composition & method & unit cell \\
\hline
LaP (Fm-3m) & experiment & a = 6.025 Å, 27.34 Å³ per atom \\
C (P63/mmc, monolayer, graphene monolayer (honeycomb)) & experiment & a = 2.463 Å \\